Laboratory data

Mn2H2SO5 (Pnma, 293 K) was studied experimentally, and its unit cell equals a = 7.358 Å, b = 10.343 Å, c = 5.761 Å, 10.96 Å³ per atom.

As measured, Ba5Si3 (P4/ncc, 298 K) is found to have a unit cell of a = 8.465 Å, c = 16.45 Å, 36.84 Å³ per atom.

H7C6NO2 (R-3, 90 K) was studied experimentally, and its unit cell equals a = 25.282 Å, c = 5.184 Å, 9.96 Å³ per atom.

NaS (R-3m) was studied experimentally, and its unit cell equals a = 4.463 Å, c = 9.124 Å, 26.23 Å³ per atom.

As measured, FeB (Pnma, powder) is found to have a unit cell of a = 5.51 Å, b = 2.95 Å, c = 4.06 Å.

As measured, LiV(GeO3)2 (P21/c) is found to have a unit cell of a = 9.863 Å, b = 8.763 Å, c = 5.409 Å.

CuCSN (R3m, 3-layer polytype, powder) was studied experimentally, and its unit cell equals a = 3.857 Å, c = 16.449 Å.

As measured, Zr0.9417Sc0.0583O1.9709 (P42/nmc, nanostructure) is found to have a unit cell of c = 5.154 Å.